Ba3Sc2Cu2S2O5
Band gap: 3.27 eV

barium calcium tungstate (Ba2CaWO6)
Band gap: 3.6 eV

CuBaSiTe3
Band gap: 1.65 eV

Ba2As2Se5
Band gap: 1.45 eV

BaHf0.057Zr0.943S3
Band gap: 1.87 eV

Ba2In2Si3O10S
Band gap: 4.64 eV

BaZn2As2
Band gap: 0.23 eV

BaTi(PO4)2
Band gap: 3.8 eV

barium triselenide
Band gap: 1.6 eV

barium oxide (BaO)
Band gap: 4.0 eV